Reported measurements

## AlHO2 (Cmc21, powder, 298 K): Surface enthalpy of boehmite (gamma-AlOOH): the rise in enthalpy above the bulk crystal per unit of surface area as the crystallites get smaller (positive means less stable than bulk). It is an average over all exposed faces, of which (010) is the preferred one; uncertainty 0.12 J/m2
Lab-measured results
value: 0.52 J/m2

## Fe (Im-3m): Surface free energy of solid bcc (delta) iron between 1673 K and the melting point, averaged over faces rather than for one face (positive is the cost of making surface; uncertainty 10%)
Lab-measured results
value: 1.95 J/m2